nickel tungsten oxide (NiWO4)
Band gap: 2.97 eV

BaNi2As2
Band gap: 0 eV

nickel sulphide (NiS)
Band gap: 0.15 eV

trinickel tetraselenide (Ni3Se4)
Band gap: 0 eV

ZrNi2Ga
Band gap: 0 eV

nickel(II) chromite
Band gap: 1.8 eV